Laboratory data

composition	value (lab-measured) [meV/GPa^2]
ZnO (P63mc, nanostructure, 295 K): Quadratic hydrostatic pressure coefficient beta of the band gap (near-band-edge emission) of wurtzite ZnO nanowires, in the fit E(P) = E(0) + alpha P + beta P^2 with alpha = 29.6 meV/GPa; negative means the widening slows as pressure rises	-0.43